In3As2P
Band gap: 0.7 eV

CeRhIn5
Band gap: 0 eV

Ga0.5In0.5As
Band gap: 0.72 eV

thallium indium diselenide (TlInSe2)
Band gap: 1.21 eV